Measured properties

composition, source, unit cell
LiH2ClO (Cmcm), experimental, "a = 7.583 Å, b = 7.681 Å, c = 7.623 Å, 11.10 Å³ per atom"
Na2AsH15O11 (P21/c), experimental, 9.49 Å³ per atom
"Re0.83Fe0.17 (P63/mmc, film)", experimental, "a = 2.743 Å, c = 4.404 Å"
"MoN (P-6m2, film)", experimental, "a = 2.868 Å, c = 2.81 Å"
"B3H12N (Cmcm, 150 K)", experimental, "a = 7.153 Å, b = 8.265 Å, c = 8.389 Å, 7.75 Å³ per atom"
"ZnCr2S4 (Imma, powder, orthorhombically distorted spinel, 2 K)", experimental, "a = 7.047 Å, b = 7.067 Å, c = 9.983 Å"
"Nd0.6Gd0.4AlO3 (Pnma, 295 K)", experimental, b = 7.482 Å
"Li3N (P63/mmc, powder, 293 K)", experimental, "a = 3.562 Å, c = 6.336 Å"
"H8C5SN2 (Cmcm, 296 K)", experimental, "a = 8.468 Å, b = 11.2 Å, c = 6.822 Å, 10.11 Å³ per atom"
"Er2Si2O7 (P21/c, powder, type D monoclinic, b, setting, 300 K)", experimental, b = 5.56 Å
LaPdO3 (Pnma), experimental, "a = 5.85 Å, b = 7.867 Å, c = 5.59 Å, 12.86 Å³ per atom"
"LiNb3Bi4O14 (C2/c, 293 K)", experimental, 13.56 Å³ per atom
"YbZn2Ge2 (I4/mmm, powder)", experimental, "a = 4.201 Å, c = 10.8 Å"
"PrAlH6 (R-3m, powder)", experimental, "a = 6.411 Å, c = 6.212 Å"
"NaAuSe2 (P21/c, 296 K)", experimental, "a = 6.991 Å, c = 6.724 Å"
"C3H6NSb (C2/c, 173 K)", experimental, "a = 11.313 Å, b = 6.175 Å, c = 16.701 Å"
Rb2MnF6 (Fm-3m), experimental, "a = 8.43 Å, 16.64 Å³ per atom"
Rb4PbBr6 (R-3c), experimental, "a = 13.329 Å, c = 16.478 Å, 38.41 Å³ per atom"
In6S7 (P21/m), experimental, a = 9.088 Å
"LiYMo3O8 (P3m1, powder, hexagonal layered Mo3O8 type)", experimental, "a = 5.781 Å, c = 5.153 Å"
Mn3GaC (Pm-3m), experimental, "a = 3.896 Å, 11.83 Å³ per atom"
"ZnGa1.48Al0.52O4 (Fd-3m, 295 K)", experimental, a = 8.274 Å
"CrPbO4 (P21/c, powder, 290 K)", experimental, b = 7.434 Å
Lu3Al5O12 (Ia-3d), experimental, a = 11.916 Å